Cd0.97Be0.03Te ($E_g$ = 1.61 eV) is a semiconductor.

The band gap in NH4Be2BO3F2 amounts to about 8.12 eV.

Take the band gap of Be0.6Zn0.4O to be about 5.01 eV.

Ba3In2Cu2Se2O5 is a semiconductor. Its band gap is 1.32 eV.

Another example is BaZrO3, with a band gap of 5.3 eV.

Ba2Cr4GeSe10 has a band gap of 0.64 eV.